| Compound | Energy gap (eV) |
|---|---|
| BiTeCl | 0.7 |
| EuGa2Te4 | 1.1 |
| CuAlTe2 | 2.06 |
| Sr2ZnTeO6 | 4.14 |
| Sc6OsTe2 | 0 |
| CsCdInTe3 | 1.78 |
| GeBi4Te7 | 0.21 |
| Ag2Mo3Te3O16 | 2.85 |
| Ba2TeO | 2.93 |
| Ni3TeO6 | 2.6 |